CdDy2S4 (E_g = 2.5 eV) is a semiconductor. Going from DyNiSb to dysprosium(III) oxide, the band gap rises from 0.13 eV to 5.0 eV. The accepted value for the band gap of Dy4GaSbS9 is approximately 2.58 eV. Dysprosium is a metal (E_g = 0 eV). It takes approximately 5.41 eV to lift an electron across the band gap of DyOBr. The accepted value for the band gap of DyV2BiO8 is 2.66 eV. For CsZnDyTe3, the band gap is about 2.12 eV. Dysprosium bismuthide (DyBi) is a metal, with no band gap. Dysprosium nickel borocarbide (DyNi2B2C) is a metal, with no band gap.